Neodymium(III) selenide (Nd₂Se₃) has a band gap of about 1.6 eV.

The accepted value for the band gap of Nd₂SO₂ is about 4.28 eV.

The band gap of NdMo₆Se₈ is 0 eV, as it is metallic.

What is the band gap of B₄NdRh₄? It has none, as it is a metal.

It takes 2.12 eV to lift an electron across the band gap of Nd₄InSbS₉.

It takes 1.12 eV to lift an electron across the band gap of triniobium octachloride.